Laboratory data

composition, source, value [muB]
"La(MnGe)2 (I4/mmm, 2 K): Ferromagnetic component (along c, uncertainty 0.39 muB) of the canted ordered Mn moment at 2 K in LaMn1.75Fe0.25Ge2, with 12.5% of the Mn replaced by Fe", experimental, 1.34
"V3S4 (C2/m, powder, 1.9 K): Average ordered antiferromagnetic moment per cation in the half-vacant layer (76% Fe, the rest V) at 1.9 K, in V3S4 with one third of the V replaced by Fe (FeV2S4)", experimental, 1.86
"Fe3Si (Fm-3m): Ordered moment of one Fe atom on the A,C sites (8c, four Fe and four Si nearest neighbours) in ferromagnetic Fe3Si, parallel to the net magnetization", experimental, 1.4